Na6Pb3(PS4)4 is a semiconductor with a band gap of 2.7 eV. MnAs3H4S6N is a semiconductor with a band gap of 2.08 eV.